Researchers measured Bi(TeBr2)2 (P-1) and found that its unit cell is a = 7.26 Å, b = 7.74 Å, c = 9.02 Å.

When LiH2BrO (Cmcm) is measured, the unit cell is a = 8.06 Å, b = 7.99 Å, c = 7.95 Å, 12.8 Å³ per atom.

Researchers measured ErV2Al20 (Fd-3m, powder, CeCr2Al20-type cubic, 293 K) and found that its unit cell is a = 14.52 Å.

Researchers measured K2OsN3Cl3O5 (P-1) and found that its unit cell is 18.8 Å³ per atom.

When C9H10O2 (P21, 173 K) is measured, the unit cell is 9.4 Å³ per atom.

When Sr3Ir4Ge4 (I-43m) is measured, the unit cell is a = 7.7 Å.

Researchers measured C2H5O4N8 (P-1, 173 K) and found that its unit cell is 9.6 Å³ per atom.

Researchers measured CaPH5O6 (Cc, 250 K) and found that its unit cell is 9.4 Å³ per atom.

Researchers measured KSn2P3O12 (R-3, 296 K) and found that its unit cell is a = 8.34 Å, c = 23.55 Å, 13.1 Å³ per atom.

Researchers measured SiH9C3NO (P21/c, 293 K) and found that its unit cell is 10.2 Å³ per atom.

When C26H12Cl4GaS14 (P21/m, 296 K) is measured, the unit cell is 15.7 Å³ per atom.

Researchers measured BaSn0.9Sb0.1O3 (Pm-3m) and found that its unit cell is a = 4.13 Å.

When PrTeAs (Pnma, 153 K) is measured, the unit cell is a = 7.73 Å, b = 4.12 Å, c = 10.14 Å, 26.9 Å³ per atom.

Researchers measured V1.10Se0.42Te1.58 (P-3m1) and found that its unit cell is a = 3.63 Å, c = 6.37 Å.

Researchers measured CeRuSn (C2/m, monoclinic, doubled CeCoAl-type superstructure, 297 K) and found that its unit cell is a = 11.56 Å, b = 4.75 Å, c = 10.23 Å.

Researchers measured TbIn5Rh (P4/mmm, 293 K) and found that its unit cell is a = 4.6 Å, c = 7.44 Å, 22.5 Å³ per atom.

When Cs2Pt (P63/mmc, 293 K) is measured, the unit cell is a = 5.68 Å, c = 9.47 Å.

When GeTe (R3m, 300 K) is measured, the unit cell is a = 4.17 Å, c = 10.69 Å.

When LuTiSi (P4/nmm, powder) is measured, the unit cell is c = 7.38 Å.

When Ca0.7La0.3Ti0.7Fe0.3O3 (Pnma) is measured, the unit cell is a = 5.48 Å, b = 7.71 Å, c = 5.44 Å.

When Mg2Ni3As (Fd-3m) is measured, the unit cell is a = 6.89 Å.

When UCoO4 (Imma) is measured, the unit cell is a = 6.5 Å, b = 6.95 Å, c = 6.5 Å, 12.2 Å³ per atom.

Researchers measured C3Cl2O (P21/c, 100 K) and found that its unit cell is 17.0 Å³ per atom.

Researchers measured KFeBr4 (Pnna, powder) and found that its unit cell is a = 7.69 Å, b = 10.37 Å, c = 10.21 Å.

Researchers measured C3H6N8 (P-1, 7-layer polytype, 150 K) and found that its unit cell is a = 6.23 Å, b = 7.02 Å, c = 7.95 Å.

When ZrTe (P-6m2, powder, 295 K) is measured, the unit cell is a = 3.76 Å, c = 3.86 Å.

When H30S2O21 (Cm) is measured, the unit cell is 8.8 Å³ per atom.

When Ge3Ru2 (Pbcn) is measured, the unit cell is a = 11.33 Å, b = 9.16 Å, c = 5.66 Å, 14.7 Å³ per atom.

When KLiTe (P4/nmm) is measured, the unit cell is a = 4.84 Å, c = 7.72 Å, 30.1 Å³ per atom.

Researchers measured K2VAgS4 (Fddd) and found that its unit cell is a = 5.81 Å, b = 12.94 Å, c = 22.3 Å, 26.2 Å³ per atom.

When C3H5O5N7 (P21, 90 K) is measured, the unit cell is 9.7 Å³ per atom.

Researchers measured TaB2 (P6/mmm, polycrystal) and found that its unit cell is a = 3.07 Å.